Values from experiment

Experiment gives Cs2O (R-3m, 298.15 K) a standard entropy of 147 J/(mol K).
Experiments find that FeS2 (Pnnm, 298.15 K) has a standard entropy of 54 J/(mol K).